Measured properties

## TmAu3Al7 (R-3c, 293 K)
Experimental results
unit cell: a = 7.998 Å